Consider Cu2MnSnSe4, which has a band gap of 0.88 eV.

Take the band gap of Sr2ScO3CuSe to be about 2.95 eV.